| Compound | Band-gap energy (eV) |
|---|---|
| Sr2CeIrO6 | 0.3 |
| SrSi2O2N2 | 5.88 |
| Sr3.00N0.92O0.060Sb1.00 | 1.15 |
| strontium hexaboride | 1.0 |
| Ag2SrSiS4 | 2.08 |
| strontium titanium trioxide (SrTiO3) | 3.2 |